| Compound | $E_g$ (eV) |
|---|---|
| Fe₂Ge₂Yb | 0 |
| Ta₅Ge₃ | 0 |